The accepted value for the gap of PbSe is 0.27 eV. The gap in Cu2CdGeS1.6Se2.4 amounts to about 1.61 eV. The conduction band of RbTb2CuSe4 lies approximately 1.62 eV above its valence band. SnS0.8Se1.2 has a 1.53 eV gap. It takes 1.0 eV to lift an electron across the gap of IrSe2. The gap in CuInSe2 amounts to around 1.02 eV.